| Material | Gap (eV) |
|---|---|
| CsCdTmTe3 | 2.01 |
| caesium antimony bromide (Cs3Sb2Br9) | 2.36 |
| Cs2ZnSn3Se8 | 2.12 |
| Cs2Ga2Se5 | 2.08 |
| CsHgNCl2O3 | 3.1 |
| Cs2SnI3Br3 | 1.43 |
| CsSn2Br5 | 3.3 |
| Cs3Cu2I5 | 3.8 |
| CsAgCdS2 | 2.42 |
| MgCu2 | 0 |